The gap of LuB2Ru3 is 0 eV, as it is metallic. The gap of TiSiRu2 is around 0.24 eV.